Fe₅Si₃ is metallic, so its band gap is 0 eV.

What is the band gap of Ca₂Si₅N₈? It is 4.96 eV.

CePtSi₂ is a metal, with no band gap.

The band gap of TiSiRu₂ is 0.24 eV.

Os₂Si₃ has a band gap of approximately 2.3 eV.

With a band gap of 2.5 eV, Eu₂SiO₄ is a semiconductor.